- KCuF3 (I4/mcm, along c): magnon speed (measured) 30 km/s